Tl₃NbS₄ is a semiconductor. Its forbidden gap is approximately 2.58 eV.

YTOS has a 1.9 eV forbidden gap.

What is the forbidden gap of Ba₃GeTeS₄? It is approximately 2.5 eV.

For BaPS₃, the forbidden gap is 4.3 eV.

For thorium monosulfide, the forbidden gap is zero.

Na0.3K0.7Ag2PS4 exhibits a forbidden gap of approximately 2.89 eV.